| Material | Bandgap (eV) |
|---|---|
| Na₃C₃N₃O₃ | 5.06 |
| NaAsSe₂ | 1.87 |
| NaInO₂ | 3.9 |
| Na₂ZnSn₂S₆ | 2.71 |
| NaNO₂ | 3.14 |
| Na₆CdS₄ | 2.92 |
| NaAl₁₁O₁₇ | 6.0 |
| Na₈Si₄₆ | 0 |
| NaH₄C₃N₃O₄ | 5.06 |
| Cs2NaLu0.995Ce0.005Br6 | 6.46 |